How wide is the energy gap in SrY2S4? It's 3.1 eV. Gd2SO2 possesses an energy gap of around 4.6 eV.